Band gap
- neodymium indium oxide (NdInO3): 4.13 eV
- Nd4(GeS4)3: 2.62 eV
- NdMo6S8: 0 eV
- Nd2SO2: 4.28 eV